[lab-measured] TiTe2 (P-3m1, powder, 1T, CdI2-type trigonal): bulk modulus = 28.6 GPa
[lab-measured] ThGeO4 (I41/amd, powder): bulk modulus = 166 GPa
[lab-measured] CaSiO3 (C2/c): bulk modulus = 76 GPa
[lab-measured] MoN0.86 (Fm-3m, powder, cubic gamma, rock salt with N vacancies): bulk modulus = 302 GPa
[lab-measured] Hf (P63/mmc, 295 K): bulk modulus = 110.4 GPa
[lab-measured] Mg3Sb1.99Te0.01 (P-3m1): bulk modulus = 45.9 GPa
[lab-measured] TiN (Fm-3m, powder): bulk modulus = 282 GPa
[lab-measured] Bi2Mn4O10 (Pbam, powder): bulk modulus = 138 GPa
[lab-measured] Mg0.25Fe0.75O (Fm-3m): bulk modulus = 151.3 GPa
[lab-measured] NaSc(GeO3)2 (C2/c): bulk modulus = 79 GPa
[lab-measured] TiOCl (Pmmn, powder, orthorhombic layered oxyhalide, ambient-pressure phase, 300 K): bulk modulus = 31 GPa
[lab-measured] YCrO4 (I41/amd, powder, zircon, 300 K): bulk modulus = 136 GPa
[lab-measured] C6Br6 (P21/c): bulk modulus = 9.1 GPa
[lab-measured] NaZnF3 (Pnma, powder): bulk modulus = 64.98 GPa
[lab-measured] Nd2O3 (P-3m1, powder): bulk modulus = 136 GPa
[lab-measured] CaIrO3 (Cmcm, powder): bulk modulus = 180.2 GPa
[lab-measured] Te (P3221): bulk modulus = 19 GPa
[lab-measured] Zn4B6O13 (I-43m): bulk modulus = 196 GPa
[lab-measured] FeH2SO5 (C2/c): bulk modulus = 45 GPa
[lab-measured] NdCoO3 (Pnma, 295 K): bulk modulus = 165 GPa
[lab-measured] LaNiO3 (R-3c, powder): bulk modulus = 188 GPa
[lab-measured] NiWO4 (P2/c, powder, monoclinic wolframite): bulk modulus = 137 GPa
[lab-measured] FeSiO3 (Pbca, 295 K): bulk modulus = 101 GPa
[lab-measured] La3S4 (I-43d): bulk modulus = 71.3 GPa
[lab-measured] FeSi (P213, powder, B20, 300 K): bulk modulus = 184.7 GPa
[lab-measured] Ca2FeReO6 (P21/c, powder, 295 K): bulk modulus = 189 GPa
[lab-measured] SnSe (Pnma, powder, GeS-type orthorhombic (Phase I), 300 K): bulk modulus = 39.8 GPa
[lab-measured] MgTi2O5 (Cmcm): bulk modulus = 158 GPa
[lab-measured] In2O3 (Ia-3, powder): bulk modulus = 194 GPa
[lab-measured] Mg0.99Fe0.01CO3 (R-3c): bulk modulus = 113 GPa
[lab-measured] PbF2 (Pnma, powder, cotunnite type, orthorhombic): bulk modulus = 47 GPa
[lab-measured] Fe0.998Mn0.002CO3 (R-3c, powder, calcite structure, 300 K): bulk modulus = 117 GPa